The accepted value for the forbidden gap of Ba2SnS3F2 is about 3.21 eV.

AgAsS2 exhibits a forbidden gap of approximately 2.08 eV.

BaGa2SiS6 has a wider forbidden gap (3.75 eV) than SnS0.1Se0.9 (0.86 eV).